| formula | unit cell, experimental |
|---|---|
| LaN (Fm-3m) | a = 5.301 Å, 18.62 Å³ per atom |
| CoF2 (P42/mnm) | a = 4.695 Å, c = 3.182 Å, 11.69 Å³ per atom |
| C28H14F2N4O2S2 (P-1, 298 K) | a = 7.777 Å, b = 11.695 Å, c = 7.117 Å |
| LiFePO4 (Pnma, powder, olivine, Pnma setting) | a = 10.321 Å, b = 6.002 Å, c = 4.692 Å |
| In2NiMnO6 (P21/c, powder) | b = 5.337 Å |
| Na5GeAs3 (P21/c) | 23.53 Å³ per atom |
| Sr2NiTeO6 (C2/m, powder) | b = 5.581 Å |
| Co0.3Ni0.7Zr2 (I4/mcm, 303 K) | a = 6.469 Å, c = 5.288 Å |
| CeScSi (I4/mmm) | a = 4.295 Å, c = 15.78 Å, 24.26 Å³ per atom |
| Ti0.87Zr0.194Al0.936 (P4/mmm) | c = 4.102 Å |
| NaSn5 (P-421m) | a = 6.285 Å, c = 8.794 Å |
| BaTiO3 (R3m) | a = 5.656 Å, c = 6.953 Å, 12.84 Å³ per atom |
| KCl (Fm-3m, 298 K) | a = 6.288 Å, 31.08 Å³ per atom |
| BaFe1.902Mo0.098As2 (I4/mmm, doped, tetragonal ThCr2Si2-type, 300 K) | a = 3.96 Å, c = 13.095 Å |
| AlAg (R-3m) | a = 2.975 Å, c = 26.884 Å, 17.18 Å³ per atom |
| C7H4FeN3O2S2 (P-1, 273 K) | 12.81 Å³ per atom |
| UCo5 (R-3m) | a = 4.78 Å, c = 36.34 Å, 13.32 Å³ per atom |
| Mn2Cr0.6Fe0.4Ga (Pm-3m) | a = 2.965 Å |
| Ti5.032Si2.688Al0.28 (P63/mcm) | a = 7.483 Å, c = 5.164 Å |
| EuSr2Bi2S4F4 (I4/mmm, powder, tetragonal Eu3Bi2S4F4 type, 300 K) | a = 4.063 Å, c = 32.805 Å |
| CaFe2As2 (I4/mmm, powder) | a = 3.894 Å, c = 11.746 Å |
| Mn2Sb (P4/nmm) | a = 4.078 Å, c = 6.557 Å, 18.17 Å³ per atom |
| MnFe2O4 (Fd-3m) | a = 8.511 Å |
| SnSe1.998Cl0.002 (P-3m1) | a = 3.811 Å, c = 6.133 Å |